As measured, TaSnS2 (P63/mmc, powder) is found to have a unit cell of a = 3.306 Å, c = 17.442 Å.